GdRh2Si2 has no energy gap: it is a metal.

LaPt3Si is metallic, so its energy gap is 0 eV.

Mg3Al2Si3O12 possesses an energy gap of 8.7 eV.

ReSi2 is a narrow-gap material. Its energy gap is approximately 0.13 eV.

UIrSi3 is metallic, so its energy gap is 0 eV.

LaNiSi is metallic, so its energy gap is 0 eV.